NaSnAs's band gap is 0.65 eV.

The valence and conduction bands of Li2BaSnS4 are separated by 3.07 eV.

$E_g$(Na8Sn2(Ge2S6)2) = 2.06 eV.

Sn3Se5S is a semiconductor with a band gap of 1.41 eV.

For Cs2Ag2SnS4, $E_g$ = 2.72 eV.

The accepted value for the band gap of Cs2HgSn3Se8 is about 1.96 eV.

The band gap of Cu2BaSnSeS3 is 1.8 eV.

Consider Nb2Sn2O7, which has a band gap of 2.3 eV.

Consider SnSe, which has a band gap of approximately 0.9 eV.

NpRh2Sn is a metal ($E_g$ = 0 eV).